Measured properties

In the laboratory, MnFeCoGe (F-43m, powder, 295 K) shows a unit cell of a = 5.75 Å.

In the laboratory, SmLaNi7 (R-3m, 3-layer polytype, powder) shows a unit cell of a = 5.025 Å, c = 36.696 Å.

In the laboratory, C4H7O5N3S (Cc, 120 K) shows a unit cell of 9.59 Å³ per atom.

According to lab measurements, RbCuHfS3 (Cmcm, 173 K) has a unit cell of a = 3.726 Å, b = 14.559 Å, c = 9.757 Å.

In the laboratory, Nb3Ga (Pm-3n) shows a unit cell of a = 5.171 Å.

In the laboratory, BiTe (P-3m1, powder) shows a unit cell of c = 24.014 Å.

In the laboratory, BaNd2CoS5 (I4/mcm) shows a unit cell of a = 7.778 Å, c = 13.513 Å, 22.71 Å³ per atom.

According to lab measurements, Cs2SnGeBr6 (Pm-3m) has a unit cell of a = 5.738 Å.

In the laboratory, Ni3Al (Pm-3m, 295 K) shows a unit cell of a = 3.563 Å.

In the laboratory, C7H7NO2 (P21, 293 K) shows a unit cell of 9.50 Å³ per atom.

In the laboratory, Ni0.3Cu0.7Fe2O4 (Fd-3m) shows a unit cell of a = 8.38 Å.

According to lab measurements, BaFe2S2O (Pmmn, powder, 1.8 K) has a unit cell of a = 3.998 Å, b = 9.546 Å, c = 6.453 Å.

In the laboratory, Co2VGa (Fm-3m) shows a unit cell of a = 5.779 Å.

According to lab measurements, Na2AlCoF7 (C2/c) has a unit cell of 12.01 Å³ per atom.

According to lab measurements, VFe2Se4 (C2/m) has a unit cell of b = 3.52 Å.

In the laboratory, EuCuBi (P63/mmc) shows a unit cell of a = 4.622 Å, c = 8.536 Å.